BaGe7P12
Band gap: 1.6 eV

GeIrLa
Band gap: 0 eV